Another example is magnesium dititanate (MgTi₂O₅), with a bandgap of around 3.6 eV.

Magnesium molybdate (MgMoO₄) has a 4.97 eV bandgap.

What is the bandgap of HgMg? It has none, as it is a metal.

Mg₂In is a metal, with no bandgap.

Magnesium diboride has no bandgap: it is a metal.

MgZn₂ is a metal (Eg = 0 eV).

MgYb₂S₄ is a semiconductor with a bandgap of around 2.5 eV.

Consider LiMgBi, which has a bandgap of around 0.4 eV.

For NbMg₂, the bandgap is zero.

Tristrontium magnesium disilicate has a 5.96 eV bandgap.